Table 3. Bandgap of some solids
Material	E_g (eV)
dicalcium pyrophosphate (Ca₂P₂O₇)	8.3
UPS	0
nickel thiophosphate (NiPS₃)	1.6
AgZnPS₄	2.76